Laboratory data

| compound | refractive index, measured |
|---|---|
| As2O3 (P21/c, at 589 nm, greatest principal value) | 2.01 |